| Crystal | Band gap (eV) |
|---|---|
| TlNi2S2 | 0 |
| LaNiSi | 0 |